Table 2. Forbidden gap of some solids
Material	Eg (eV)
Ag₈GeTe₆	0.43
Bi0.6Sb1.4Te3	0.18
Hg0.8Cd0.2Te	0.17
Pd₅Te	0
NaScTe₂	1.2
Cd0.277Hg0.723Te	0.2
Te	0.33
Cu₂Te	1.04
Te₃Cl₂	1.52
Ag₂GeTe₃	0.25